ytterbium(III) oxide
Band gap: 4.9 eV

K₂La₂Ti₃O₁₀
Band gap: 3.6 eV

C₄H₈N₂O₃
Band gap: 4.95 eV

Bi₂MoO₆
Band gap: 2.7 eV

DyOBr
Band gap: 5.41 eV

calcium iridate (CaIrO₃)
Band gap: 0.34 eV

Dy₂Mo₂O₇
Band gap: 0.17 eV

Ca₂Sb₂O₂S₃
Band gap: 2.36 eV

AgGaO₂ (β)
Band gap: 2.18 eV

strontium orthoplumbate
Band gap: 1.75 eV